HfS1.36Se0.64 has a 1.66 eV band gap. LaHfO2N is a wide-gap material whose band gap is 3.35 eV. Ba4Hf1.056Zr2.944S12 possesses a band gap of around 1.88 eV. What is the band gap of CoHf2? It has none, as it is a metal. The accepted value for the band gap of Hf3SeS5 is 1.73 eV. CsHf0.5W1.5O6 is a wide-gap material with a band gap of about 3.5 eV. Hf3Ge is a metallic conductor, and has no band gap. Nd2Hf2O7 possesses a band gap of 5.0 eV. The band gap in C22H14 (P-1) amounts to approximately 1.78 eV. C8H22N2O20 exhibits a band gap of approximately 4.01 eV.